Measured properties

- V2Ni3O8 (Cmce, powder): Share of Ni replaced by Cu at which the ferroelectric, incommensurate antiferromagnetic order of Ni3V2O8 (below 6.3 K when undoped) is no longer found; it is still present at 5 at% Cu: value (measured) 10 at% Cu on the Ni sites